[lab-measured] Pb0.9Sn0.1Se0.9Te0.1 (Fm-3m, 1.7e+18 carriers per cm³, Hall, 295 K): hole mobility = 464.3 cm²/(V s)
[lab-measured] Sr0.97K0.03Cu2O2 (I41/amd, film, 6.1e+17 carriers per cm³, Hall, 300 K): hole mobility = 0.46 cm²/(V s)
[lab-measured] LuNiSb (F-43m, polycrystal, Hall, 300 K): hole mobility = 107 cm²/(V s)
[lab-measured] CdSe (P63mc, Hall, 300 K): hole mobility = 40 cm²/(V s)
[lab-measured] CuInSe2 (I-42d, Hall, 300 K): hole mobility = 150 cm²/(V s)
[lab-measured] Ge0.939Cr0.061Te (R3m, 3.3e+20 carriers per cm³, Hall, 295 K): hole mobility = 19.2 cm²/(V s)
[lab-measured] CoSb3 (Im-3, 1e+17 carriers per cm³, Hall, 295 K): hole mobility = 3300 cm²/(V s)
[lab-measured] ZnSe (F-43m, drift, 295 K): hole mobility = 50 cm²/(V s)
[lab-measured] CdS (P63mc, in the basal plane, drift, 295 K): hole mobility = 15 cm²/(V s)
[lab-measured] CaCuP (P63/mmc, polycrystal, Hall, 300 K): hole mobility = 100 cm²/(V s)
[lab-measured] GaSb0.989Bi0.011 (F-43m, 5e+17 carriers per cm³, Hall, 295 K): hole mobility = 236 cm²/(V s)
[lab-measured] Cu2CdGeS4 (Pmn21, Hall, 290 K): hole mobility = 15 cm²/(V s)
[lab-measured] RbZn4As3 (P4/mmm, polycrystal, 97% dense, 3.5e+17 carriers per cm³, Hall, 295 K): hole mobility = 9.65 cm²/(V s)
[lab-measured] Cu3SbS4 (I-42m, polycrystal, 99.5% dense, 2.2e+18 carriers per cm³, Hall, 295 K): hole mobility = 1.6 cm²/(V s)
[lab-measured] Cu0.68Ag0.3InTe2 (I-42d, 7.5e+18 carriers per cm³, Hall, 295 K): hole mobility = 41 cm²/(V s)
[lab-measured] Ca(ZnSb)2 (P-3m1, 4.4e+19 carriers per cm³, Hall, 300 K): hole mobility = 135 cm²/(V s)